Band-gap energy
- Pb₃P₂S₈: 2.4 eV
- Zn₃(PS₄)₂: 3.3 eV
- GaP0.5As0.5: 2.03 eV
- InPS₄: 3.44 eV
- KB₃P₂S₁₀: 3.49 eV
- niobium monophosphide: 0 eV
- copper diphosphide: 1.55 eV
- As0.19P0.81: 0.2 eV
- diiron phosphide: 0 eV
- SrCd₂P₂: 1.29 eV